ThSi2 is metallic, so its band gap is 0 eV. For Y5Si3, the band gap is zero. Mg2Ge0.2Si0.8 possesses a band gap of around 0.79 eV. PrCu2Si2 is a metallic conductor, and has no band gap.